Li2CoSnS4 is known to have a band gap of around 2.42 eV.

LiZnAs is known to have a band gap of 1.51 eV.

The band gap is 3.6 eV in Li4CdGe2S7, against 1.06 eV in LiAsSe2.

Another example is Li4GeS4, with a band gap of 4.13 eV.

For LiBr, Eg = 7.6 eV.

Eg(Li3GaP2) = 2.18 eV.

Another example is Li3N, with a band gap of 2.2 eV.

How wide is the band gap in Li2MgGeO4? It's 5.47 eV.

Hg3Li has no band gap: it is a metal.